Band gap
- MnCdTe2: 2.1 eV
- PbTb2Te4: 0.49 eV
- Te: 0.33 eV
- Pb0.8Sn0.2Te: 0.2 eV
- MgTe: 3.5 eV
- CuTlTe2: 0.9 eV